{"formula": "LaNbO4 (I41/a, polycrystal, 96% dense): Mean linear thermal expansion coefficient of the tetragonal phase with 25% of Nb replaced by As, between about 100 and 1000 degC, where it shows no transition", "source": "measured", "value [1e-6 1/K]": 8.4}